The forbidden gap of Ba2Bi3 is 0 eV, as it is metallic.

With a forbidden gap of 0.6 eV, AgBiSe2 is a semiconductor.